PrNi5 is a metallic conductor, and has no energy gap.

PrV2Al20 is a metallic conductor, and has no energy gap.

Pr2TeO6 ($E_g$ = 3.7 eV) is a wide-gap material.

Another example is Pr2TeO2, with an energy gap of 2.6 eV.